| Material | Eg (eV) |
|---|---|
| Ga0.75In0.25Sb | 0.5 |
| Ga0.878In0.122As0.113Sb0.887 | 0.58 |